Ba8Sn4S15 has a band gap of 2.31 eV. Na4SnS4 has a wider band gap (3.25 eV) than NaSnAs (0.65 eV). CeRhSn is a metal, with no band gap. CsSn2Br5 (Eg = 3.3 eV) is a wide-gap material. CuSnCrS4 is a semiconductor with a band gap of about 0.9 eV. Cs2SnI5.28Br0.72 is characterized by a band gap of 1.29 eV. The band gap in Cs2Sb2Sn3S10 amounts to around 2.34 eV. NaSnP exhibits a band gap of around 0.95 eV. Take the band gap of Bi12SnO20 to be about 2.86 eV.